CuAlBrCl3 exhibits a bandgap of around 4.39 eV. For BiI0.3Br0.7, $E_g$ = 0.2 eV. The bandgap in DyOBr amounts to around 5.41 eV. Consider Cs2TiBr2I4, which has a bandgap of about 1.04 eV. KZn2BO3Br2 is characterized by a bandgap of 5.93 eV. The accepted value for the bandgap of CuTe2Br is about 1.2 eV.